The band gap is 1.41 eV for HgBi2S4, 1.33 eV for CuBiSeCl2, 1.5 eV for Ag0.65Bi0.45I2, 2.9 eV for CsEuBr3, 2.57 eV for CsPbBr2Cl and 5.3 eV for LaBr3.